| Material | Band gap (eV) |
|---|---|
| Tl₂SiS₃ | 2.6 |
| Cu₂S (chalcocite) | 1.2 |
| HfS1.36Se0.64 | 1.66 |
| Ir₆In₃₂S₂₁ | 1.48 |